RbCu2VS4
Forbidden gap: 1.45 eV

RbZnAgS2
Forbidden gap: 2.05 eV